Ba2ThCu2S5 possesses a band gap of 1.86 eV. The accepted value for the band gap of Cu2BaSnSe2S2 is 1.63 eV. For BaFMgBi, Eg = 0.9 eV. What is the band gap of Ba2Mo15Se19? It has none, as it is a metal. Another example is BaZrS3, with a band gap of 1.81 eV. For Ba1.764H2.529I, Eg = 3.1 eV.